compound, source, highest zone-centre phonon [cm⁻¹]
"Zn0.22Mn0.78Se (F-43m, 80 K)", lab-measured, 219
"GeH (R-3m, powder, layered 6R)", lab-measured, 2000
"InAs0.91Sb0.09 (F-43m, zincblende alloy, 300 K)", lab-measured, 216
"Ge0.946Sn0.054 (Fd-3m, diamond-type random alloy)", lab-measured, 297
"HfSiO4 (I41/amd, powder)", lab-measured, 1020
Cs2PtCl6 (Fm-3m), lab-measured, 339
CuGaSe2 (I-42d), lab-measured, 257
ScN (Fm-3m), lab-measured, 341
"WS0.86Se1.14 (P63/mmc, monolayer, monolayer TMD alloy)", lab-measured, 408
"Ag2WO4 (Fd-3m, powder)", lab-measured, 912
Bi2Se1.5Te1.5 (R-3m), lab-measured, 161
"Cd2Re2O7 (Fd-3m, cubic pyrochlore (phase I), 297 K)", lab-measured, 678
"PbF2 (Fm-3m, 300 K)", lab-measured, 257
BaSr3(MoO4)4 (I41/a), lab-measured, 888
BaSe (Fm-3m), lab-measured, 100
"CsGeBr3 (R3m, powder)", lab-measured, 160